Table 9. Bandgap of some solids
Material	Eg (eV)
HfS1.2Se0.8	1.66
Fe0.17ZrSe2	0.43
TlGaSn2Se6	1.86
CdIn2Se4 (α)	1.51
HfS0.4Se1.6	1.35
Eu3Ag2Ge2Se8	2.0
Sr3Sc2Ag2Se2O5	2.4
BaV2SeO8	2.13
iron diselenide (FeSe2)	0.9
Tl2SnHgSe4	1.26